Gap
- Li2In2SiS6: 3.61 eV
- In0.99Ga0.01As: 0.41 eV
- mercury indium selenide (HgIn2Se4): 1.45 eV
- Ca2InSbO6: 4.5 eV